Table 7. Gap of some solids
Material	E_g (eV)
cobalt iodate	3.7
bismuth cobaltite (BiCoO₃)	1.7
LaCo₂AsN	0
Co₃Th₇	0